{"formula": "S (R-3, 183 K)", "source": "measured", "highest zone-centre phonon [cm⁻¹]": 471}
{"formula": "CoTiO3 (R-3, ilmenite, 300 K)", "source": "measured", "highest zone-centre phonon [cm⁻¹]": 693}
{"formula": "C10H9BrFe (P21/c, powder, 295 K)", "source": "measured", "highest zone-centre phonon [cm⁻¹]": 3110}
{"formula": "Y3Al5O12 (Ia-3d, powder, garnet, 300 K)", "source": "measured", "highest zone-centre phonon [cm⁻¹]": 857}
{"formula": "Ti3AlC2 (P63/mmc)", "source": "measured", "highest zone-centre phonon [cm⁻¹]": 663.2}
{"formula": "Rb2TeCl6 (Fm-3m, powder)", "source": "measured", "highest zone-centre phonon [cm⁻¹]": 300}
{"formula": "LiBC (P63/mmc, hexagonal, alternating B-C layers)", "source": "measured", "highest zone-centre phonon [cm⁻¹]": 1167}
{"formula": "KNiF3 (Pm-3m)", "source": "measured", "highest zone-centre phonon [cm⁻¹]": 447.5}
{"formula": "RbAuC2 (P4/mmm, powder)", "source": "measured", "highest zone-centre phonon [cm⁻¹]": 1991}
{"formula": "Mg0.73Fe0.27O (Fm-3m, 295 K)", "source": "measured", "highest zone-centre phonon [cm⁻¹]": 384.5}
{"formula": "PbMoO4 (I41/a, powder)", "source": "measured", "highest zone-centre phonon [cm⁻¹]": 866}
{"formula": "AgSb2F12 (P-1)", "source": "measured", "highest zone-centre phonon [cm⁻¹]": 718}
{"formula": "Tl2TeS3 (Pnma)", "source": "measured", "highest zone-centre phonon [cm⁻¹]": 342}
{"formula": "Ge (P63/mmc, nanostructure)", "source": "measured", "highest zone-centre phonon [cm⁻¹]": 299.4}
{"formula": "PrMnO3 (Pnma)", "source": "measured", "highest zone-centre phonon [cm⁻¹]": 606.7}
{"formula": "Ta3Se12I (P4/mnc, 300 K)", "source": "measured", "highest zone-centre phonon [cm⁻¹]": 291.7}
{"formula": "CsTl0.9Cl3 (Fm-3m)", "source": "measured", "highest zone-centre phonon [cm⁻¹]": 270}
{"formula": "Hg(SCN)2 (C2/m)", "source": "measured", "highest zone-centre phonon [cm⁻¹]": 2112}
{"formula": "As (R-3m, at room temperature, by Raman spectroscopy, on a single crystal)", "source": "measured", "highest zone-centre phonon [cm⁻¹]": 256}
{"formula": "C5H9NO3S (P1)", "source": "measured", "highest zone-centre phonon [cm⁻¹]": 3390}
{"formula": "Li2.12Mn3Ni0.88O8 (P4332)", "source": "measured", "highest zone-centre phonon [cm⁻¹]": 642}
{"formula": "Ge0.89Sn0.11 (Fd-3m, diamond cubic random alloy, 300 K)", "source": "measured", "highest zone-centre phonon [cm⁻¹]": 292.1}
{"formula": "SrAlGeH (P3m1, powder)", "source": "measured", "highest zone-centre phonon [cm⁻¹]": 1250}
{"formula": "Co0.3Zn0.7Fe2O4 (Fd-3m)", "source": "measured", "highest zone-centre phonon [cm⁻¹]": 684}